CsInSnS₄ is characterized by a gap of approximately 2.92 eV.

BaSn₅ is a metal ($E_g$ = 0 eV).

What is the gap of SnMo₆S₆Se₂? It has none, as it is a metal.

Consider Cu₃NaSn₂O₆, which has a gap of about 2.2 eV.